Bandgap
- KCeSe4: 1.59 eV
- CeMg2Cu9: 0 eV
- CeIn3: 0 eV
- CeTmS3: 1.3 eV
- Ce2RhIn8: 0 eV
- cerium(III) oxide (Ce2O3): 2.4 eV